MnCd4Te5 is a semiconductor with a band gap of 1.72 eV.

Co2Ge3Te3 is a semiconductor whose band gap is 0.77 eV.